What is the band gap of Ti2AlC? It has none, as it is a metal.

For Nb4AlC3, the band gap is zero.

Ni(CN)2 is a semiconductor with a band gap of around 2.0 eV.

CoC2(SN)2 is characterized by a band gap of around 3.2 eV.

The accepted value for the band gap of C22H14 (P-1) is around 1.78 eV.

Ca5C60 is a metal (E_g = 0 eV).

Cr23C6 is a metal (E_g = 0 eV).

For K2PdC2, E_g = 2.55 eV.

For Mo3C2, the band gap is zero.

It takes 2.74 eV to lift an electron across the band gap of C24H26N2O2S2.